{"formula": "LaF3 (P6322)", "source": "lab-measured", "unit cell": "a = 7.176 Å, c = 7.344 Å, 13.65 Å³ per atom"}
{"formula": "MgAlH4O2F5 (Imma)", "source": "lab-measured", "unit cell": "a = 7.064 Å, b = 10.131 Å, c = 6.774 Å, 9.32 Å³ per atom"}
{"formula": "HCN (P21/c, 153 K)", "source": "lab-measured", "unit cell": "10.32 Å³ per atom"}
{"formula": "Tb5Pt2In4 (Pbam, polycrystal, 295 K)", "source": "lab-measured", "unit cell": "c = 3.65 Å"}
{"formula": "C5H10N2O5 (C2/c, 150 K)", "source": "lab-measured", "unit cell": "a = 18.725 Å, b = 6.512 Å, c = 6.421 Å"}
{"formula": "PrRhIn2 (Cmcm, polycrystal)", "source": "lab-measured", "unit cell": "a = 4.44 Å"}
{"formula": "YbScAl6 (Pm-3m)", "source": "lab-measured", "unit cell": "a = 4.131 Å"}
{"formula": "C3H8N10O (P21/c, 273.15 K)", "source": "lab-measured", "unit cell": "a = 6.45 Å, b = 12.008 Å, c = 12.141 Å"}